Values from experiment

| compound | magnetic order, experimental |
|---|---|
| NdFe2Al10 (Cmcm, orthorhombic YbFe2Al10 type, 1.7 K) | antiferromagnetic |
| Mn2P2O7 (C2/m, by antiferromagnetic resonance, on single crystals, at low temperature) | antiferromagnetic |
| Sr2CrO4 (I4/mmm, in a collinear Néel pattern, at 20 K, by resonant x-ray scattering, on a film) | antiferromagnetic |
| LuFe4Al8 (I4/mmm, by magnetic measurements) | antiferromagnetic |
| Na(FeSb3)4 (Im-3, at 1.8 K, by magnetisation measurements, on a polycrystal) | ferromagnetic |
| CoN (F-43m) | none |
| B2CU (Pmma, down to 4.2 K, by magnetic susceptibility) | none |
| BaO7Si2V (I4/m, with the V⁴⁺ spins paired into singlets, down to 2 K, from the magnetic susceptibility, on a powder) | none |
| CaV2O5 (Pmmn, with a spin-singlet ground state, by magnetisation and electron spin resonance) | none |
| Cu2MnGeS4 (Pmn21, of the Mn moments, at low temperature, for Mn) | antiferromagnetic |
| GdCuSn (P63mc, from the magnetic susceptibility, on a polycrystal, at low temperature) | antiferromagnetic |
| LaCrGe3 (P63/mmc, hexagonal) | ferromagnetic |
| LaNiPO (P4/nmm) | none |
| CeAlSi (I41md, noncentrosymmetric tetragonal I4_1md) | ferromagnetic |
| FeClO (Pmmn, in an incommensurate pattern, by x-ray diffraction and magnetic susceptibility, at low temperature) | antiferromagnetic |
| Sr3Fe2O5 (Immm, in a G-type pattern, by neutron diffraction, on a powder) | antiferromagnetic |